compound	value (measured) [Å per unit x]
CdTe (F-43m): Slope da/dx of the cubic lattice constant of zincblende Cd1-xMgxTe with the Mg fraction x on the Cd site, from the linear fit a = 6.481 - 0.071x Å for x below about 0.5 (negative: Mg shrinks the lattice)	-0.071